Measurements on BaGa4Se7 (Pc, at 1970 nm, least principal value, 298 K) yield a refractive index of 2.4531. By experiment, one obtains for Zn1.007Te0.945Sb0.049 (F-43m, film) a refractive index of 2.94.